Consider Al2O3 (sapphire), which has a bandgap of about 9.0 eV.

Consider Ba2WO5, which has a bandgap of around 3.9 eV.